C₁₄H₈S₂ is a wide-gap material whose band gap is around 3.25 eV. RbC₈ is a metal (Eg = 0 eV).